Forbidden gap
- LiF: 13.7 eV
- TaO2F: 4.1 eV